$E_g$(CsGaSnS4) = 3.02 eV. CsCu5S3 is a semiconductor whose bandgap is approximately 1.41 eV.